Bandgap
- CsCdInTe3: 1.78 eV
- InSb2S4Cl: 1.8 eV